| Material | $E_g$ (eV) |
|---|---|
| AgH3C4IN | 2.92 |
| Sn2SbSe2I3 | 1.22 |
| BiI0.3Br0.7 | 0.2 |
| CsGeI3 | 1.6 |
| LaOI | 4.82 |
| Bi2BrIO2 | 1.86 |